| Crystal | E_g (eV) |
|---|---|
| Na₈Sn₂(Ge₂S₆)₂ | 2.06 |
| sodium chloride (NaCl) | 8.7 |
| NaFe(WO₄)₂ | 2.3 |
| Na₂Nb₄O₁₁ | 3.6 |